formula & method & unit cell \\
\hline
CaH10C3N2Cl2O4 (P-1, 293 K) & experiment & 11.55 Å³ per atom \\
NaGaSi2O6 (C2/c, 235 K) & experiment & 10.42 Å³ per atom \\
La2Br5 (P21/m) & experiment & a = 7.891 Å, b = 4.249 Å, c = 13.423 Å \\
K2CuSi4O10 (P21/m) & experiment & 14.14 Å³ per atom \\
Fe7Pb7F34 (C2/m) & experiment & a = 16.375 Å, b = 11.233 Å, c = 7.615 Å \\
NiH8I2O10 (P21/c) & experiment & 10.75 Å³ per atom \\
Mg3CoV8O16 (Fd-3m) & experiment & a = 8.382 Å \\
Cu6PbSe2Cl5O8 (C2/m, 293 K) & experiment & 17.23 Å³ per atom \\
Cu2AgH8C6N6 (P21/c, 198 K) & experiment & 12.32 Å³ per atom \\
BaCdP4O12 (P21/c) & experiment & 13.77 Å³ per atom \\
SrHCl (P4/nmm) & experiment & a = 4.1 Å, c = 6.961 Å, 19.50 Å³ per atom \\
GdInCu2 (Fm-3m, polycrystal, 298 K) & experiment & a = 6.664 Å \\
ZnH2C4S6N4 (Pbcn, 293 K) & experiment & a = 12.983 Å, b = 11.448 Å, c = 7.604 Å, 16.62 Å³ per atom \\
TlPH2O4 (P21/c, 300 K) & experiment & 13.37 Å³ per atom \\
C38H52N2S2 (P-1, 100 K) & experiment & c = 12.264 Å \\
K3BiO3 (I-43m) & experiment & a = 10.701 Å \\